Table 9. Bandgap of some solids
Material	E_g (eV)
Na2Ta4O11	4.3
NaSb	0.82
NaAl(MoO4)2	4.5
Cu3NaSn2O6	2.2
cesium sodium indium chloride	4.9
NaSbSe2	1.3
sodium tetrathiovanadate (Na3VS4)	2.1
NaYbO2	4.5
NaIn5S8	2.4
Cs2NaLa0.995Ce0.005Br6	5.95